The accepted value for the bandgap of Sr2FeGe2S6O is about 2.24 eV.

Take the bandgap of strontium niobium oxynitride (SrNbO2N) to be 1.8 eV.